NiHf2 has no band gap: it is a metal.

NdHfO2N possesses a band gap of around 3.4 eV.

HfV2 is a metallic conductor, and has no band gap.

Hf2Rh has no band gap: it is a metal.

RbHfCuSe3 is a semiconductor whose band gap is 1.2 eV.

HfSe2 possesses a band gap of 1.13 eV.